Values from experiment

[lab-measured] Tb(HO)3 (P63/m, 298.15 K): standard entropy = 128.4 J/(mol K)
[lab-measured] FeHO2 (Cmc21, at standard temperature, from the subambient heat capacity): standard entropy = 65.08 J/(mol K)
[lab-measured] TiC (Fm-3m, 298 K): standard entropy = 24.7 J/(mol K)
[lab-measured] Cd0.5Te0.5 (F-43m, 298 K): standard entropy = 47.49 J/(mol K)
[lab-measured] Na5Al3F14 (P4/mnc, 298.15 K): standard entropy = 515.2 J/(mol K)
[lab-measured] UO3 (Fddd, 298.15 K): standard entropy = 96.08 J/(mol K)
[lab-measured] Na4SiO4 (P-1, 298 K): standard entropy = 195.8 J/(mol K)
[lab-measured] CrCl2 (Pnnm, 298.15 K): standard entropy = 115.3 J/(mol K)
[lab-measured] Mn7SiO12 (I41/acd, powder, braunite, 298 K): standard entropy = 416.4 J/(mol K)
[lab-measured] SrS (Fm-3m, 298.15 K): standard entropy = 68.2 J/(mol K)
[lab-measured] Be3N2 (Ia-3, powder, 298.15 K): standard entropy = 34.4 J/(mol K)
[lab-measured] MgCO3 (R-3c, 298.15 K): standard entropy = 65.7 J/(mol K)
[lab-measured] Bi2SeO2 (I4/mmm, 298 K): standard entropy = 179.9 J/(mol K)
[lab-measured] InAs (F-43m, 298.15 K): standard entropy = 75.7 J/(mol K)
[lab-measured] N2O5 (P63/mmc, 298 K): standard entropy = 178.2 J/(mol K)
[lab-measured] KBO2 (R-3c, 298.15 K): standard entropy = 80 J/(mol K)
[lab-measured] PbCO3 (Pnma, 298.15 K): standard entropy = 131 J/(mol K)
[lab-measured] Mg (P63/mmc, 298.15 K): standard entropy = 32.7 J/(mol K)
[lab-measured] Zn (P63/mmc, 298.15 K): standard entropy = 41.6 J/(mol K)
[lab-measured] Tm2O3 (Ia-3, 298 K): standard entropy = 139.8 J/(mol K)
[lab-measured] Cu0.5Au0.5 (P4/mmm, 298.15 K): standard entropy = 40.97 J/(mol K)
[lab-measured] GdFe2 (Fd-3m, 298 K): standard entropy = 115.6 J/(mol K)
[lab-measured] Eu (Im-3m, 298.15 K): standard entropy = 77.8 J/(mol K)
[lab-measured] Na2ZrO3 (C2/c, powder, 298.15 K): standard entropy = 125.5 J/(mol K)
[lab-measured] MnO2.16H0.32 (I4/m, 298.15 K): standard entropy = 62.71 J/(mol K)
[lab-measured] CeTi2O6 (C2/m, 298.15 K): standard entropy = 171.6 J/(mol K)
[lab-measured] TiCl3 (R-3, 298.15 K): standard entropy = 139.7 J/(mol K)
[lab-measured] C10H8 (P21/c, 298.15 K): standard entropy = 170 J/(mol K)
[lab-measured] FeClO (Pmmn, powder, 298.15 K): standard entropy = 82.56 J/(mol K)
[lab-measured] B4C (R-3m, 298.15 K): standard entropy = 27.07 J/(mol K)
[lab-measured] NH4F (P63mc, 298.15 K): standard entropy = 72 J/(mol K)
[lab-measured] Cu2O (Pn-3m, 298.15 K): standard entropy = 92.4 J/(mol K)